By experiment, one obtains for YSnF7 (P21, 293 K) a unit cell of 14.4 Å³ per atom.
Measurements on CaPH5O6 (Cc, 90 K) yield a unit cell of 9.3 Å³ per atom.
Measurements on VPt (Pmma) yield a unit cell of b = 2.69 Å.
By experiment, one obtains for Er2RuIn (P4/mmm, polycrystal) a unit cell of a = 3.45 Å, c = 7.5 Å.
By experiment, one obtains for Mo2FeB2 (P4/mbm, powder) a unit cell of a = 5.79 Å, c = 3.15 Å.
By experiment, one obtains for AgMo6Br13 (P-1) a unit cell of 26.9 Å³ per atom.
By experiment, one obtains for CsCO2N5 (C2/c, 100 K) a unit cell of 15.3 Å³ per atom.
By experiment, one obtains for CH5O4N6Cl (P21/c, 193 K) a unit cell of 10.3 Å³ per atom.
By experiment, one obtains for CaZrSi2O7 (C2) a unit cell of b = 8.66 Å.
By experiment, one obtains for Ba2Br2O (Ibam) a unit cell of b = 12.98 Å, c = 6.57 Å.
Measurements on Cs2UCl4O2 (C2/m, 100 K) yield a unit cell of 28.6 Å³ per atom.
Measurements on Co2TiO4 (Fd-3m, 297 K) yield a unit cell of a = 8.44 Å.
By experiment, one obtains for HgC2O2F3 (C2/c) a unit cell of 14.7 Å³ per atom.
By experiment, one obtains for Mo0.96Fe0.04 (Im-3m) a unit cell of a = 3.14 Å.
By experiment, one obtains for PrFeAsO (P4/nmm) a unit cell of a = 3.98 Å, c = 8.6 Å, 17.1 Å³ per atom.
Measurements on SiO2 (Pnnm, 293 K) yield a unit cell of a = 7.42 Å, b = 14.07 Å, c = 18.71 Å, 18.1 Å³ per atom.
Measurements on C11H4O3S2 (P21, 173 K) yield a unit cell of 12.2 Å³ per atom.
By experiment, one obtains for FeSi (P213, powder, cubic B20 (FeSi type)) a unit cell of a = 4.49 Å.
By experiment, one obtains for Sm1.8Bi0.2Ir2O7 (Fd-3m) a unit cell of a = 10.31 Å.
By experiment, one obtains for C9H11ClN2O (P-1, 293 K) a unit cell of a = 7.28 Å, b = 8.88 Å, c = 9.32 Å.
By experiment, one obtains for Mg3Ni20B6 (Fm-3m) a unit cell of a = 10.57 Å, 10.2 Å³ per atom.
Measurements on Rb2CuBr2Cl2 (Cmce) yield a unit cell of a = 16.25 Å, b = 7.24 Å, c = 7.26 Å, 30.5 Å³ per atom.
Measurements on ThTi2O6 (C2/c) yield a unit cell of 12.1 Å³ per atom.
By experiment, one obtains for Mg0.4Cd0.6CO3 (R-3c) a unit cell of a = 4.81 Å, c = 15.84 Å.